When V8O15 (P-1) is measured, the unit cell is b = 7.02 Å.
Researchers measured K2FeCuC6N6 (Fm-3m) and found that its unit cell is a = 9.99 Å, 15.58 Å³ per atom.
When CH5O3N7 (P21/c, 153 K) is measured, the unit cell is 9.23 Å³ per atom.
Researchers measured H7C4NO (Pbca, 120 K) and found that its unit cell is a = 5.72 Å, b = 10.16 Å, c = 16.241 Å, 9.08 Å³ per atom.